Gadolinium manganite exhibits an energy gap of 1.2 eV.

Tetratitanium heptoxide (Ti4O7) has a 0.25 eV energy gap.

For K4Ce2Ta10O30, $E_g$ = 2.3 eV.

The energy gap in Gd3Ga3Al2O12 amounts to 5.96 eV.

Cd2Re2O7 is a metal, with no energy gap.

The accepted value for the energy gap of sodium trioxovanadate(V) is approximately 3.1 eV.